Bandgap
- SrPtAs: 0 eV
- Tl3AsS4: 1.8 eV